| Crystal | E_g (eV) |
|---|---|
| LaOCuS | 3.1 |
| strontium sulphide | 4.1 |
| Sr₃GeOS₄ | 4.1 |
| Rb₂Sn₄S₉ | 2.56 |
| GeS0.39Se0.61 | 1.33 |
| cadmium indium sulfide | 2.28 |
| Zn₃(PS₄)₂ | 3.3 |
| EuZrS₃ | 1.09 |
| ZnHg₃S₂Cl₄ | 2.65 |
| Na₂In₂GeS₆ | 3.17 |